Some typical values of the band gap are 2.92 eV for AgH3C4IN, 4.28 eV for BiB2O4(OH), 6.8 eV for NH4H2PO4, 1.59 eV for C24H66N6O3Bi3I17, 1.85 eV for EuH2 and 2.28 eV for CuH3C4IN.